The band gap of CeCu2Ge2 is 0 eV, as it is metallic.

For Ce3Al, the band gap is zero.

Take the band gap of dicerium trisulfide (Ce2S3) to be about 2.0 eV.

CeCoSi3 is metallic, so its band gap is 0 eV.

The band gap of Ce3Sn7 is 0 eV, as it is metallic.

Ce2IrIn8 is a metallic conductor, and has no band gap.